The accepted value for the band gap of LuI3 is 4.2 eV. CsI3 has a 1.79 eV band gap. Another example is PbI2, with a band gap of 2.32 eV. GeI2 is a semiconductor. Its band gap is 2.59 eV. Pb0.1Cd0.9I2 is a semiconductor with a band gap of about 2.96 eV. Nb3Se12I has a band gap of about 0.2 eV.